For AgGaGe2Se6, the band gap is approximately 2.15 eV. CdGa4Sb4Te's band gap is approximately 0.8 eV. GaTe0.6Se0.4 is characterized by a band gap of 1.78 eV. Na2Ga2SiS6 has a wider band gap (3.93 eV) than ZnGa6Pb5S15 (2.32 eV). For BaGa2SiS6, Eg = 3.75 eV. In0.4Ga1.6HgSe4 is known to have a band gap of 1.99 eV. The band gap in Cu2Ga4Te7 amounts to 1.04 eV. ZnGa2GeN4 is a wide-gap material. Its band gap is 3.02 eV. Ga2Se0.3Te2.7's band gap is 1.15 eV.